Bandgap
- Ca0.999Eu0.001MgSi2O6: 7.9 eV
- LiEuPSe₄: 2.0 eV